Values from experiment

## PdRuN9H15O11 (P-1, 150 K)
Measured results
unit cell: 10.0 Å³ per atom

## Li3BN2 (P21/c)
Measured results
unit cell: a = 5.15 Å, b = 7.08 Å, c = 6.79 Å